The energy gap is 2.35 eV for BaSn2S5, 2.28 eV for LaS0.254Se0.746F, 0.64 eV for hexaindium heptasulfide, 1.6 eV for LaTmS3, 1.59 eV for Pb19As26S58 and 2.4 eV for LiLa3SnS7.